composition	saturation moment per atom (measured) [μB]
Co1.2MnGa1.8 (F-43m, 5 K)	0.065
FeAl0.5B (Cmmm, 5 K)	0.488
PrPd2P2 (I4/mmm, ThCr2Si2-type tetragonal, 2 K)	0.42
Co2MnAl (Fm-3m, polycrystal, 4.2 K)	1.002
GdB2Rh3 (P6/mmm)	1.283
AmFe2 (Fd-3m, polycrystal, 4.2 K)	1.043
EuAu5 (P6/mmm, 2 K)	1.167
HoB2 (P6/mmm, 2 K)	3.003
Co2FeSi (Fm-3m, full Heusler L21)	1.488
EuCuAs (P63/mmc, hexagonal Ni2In-type, 2 K)	2.333
FeCr2O4 (Fddd, powder)	0.1143
Mn5Si0.3P0.7B2 (I4/mcm, 5 K)	0.7137
GdNi2.7Fe0.3 (R-3m, 2 K)	1.518
Sc0.5Nb0.5Fe2 (P63/mmc, 4 K)	0.1433
PrB4 (P4/mbm)	0.42
MnFeCoGe (F-43m, polycrystal, 3 K)	1.05
Be2Fe (P63/mmc)	0.65
EuAg4Sb2 (R-3m, trigonal CaCu4P2-type, 2 K)	0.9857
Mn0.74Fe0.26NiSi (Pnma, 5 K)	0.7943
Fe0.5Ni0.5 (Fm-3m)	1.65
CsCr(SO4)2 (P-3, powder, 1.8 K)	0.25
MgFe2O4 (Fd-3m, 10 K)	0.1668
GdCo9Si4 (I4/mcm, polycrystal, 3 K)	0.3581
FePd3 (Pm-3m)	1.1